| Compound | Band gap (eV) |
|---|---|
| LaOCuSe | 2.8 |
| La2Mn2Se2O3 | 1.38 |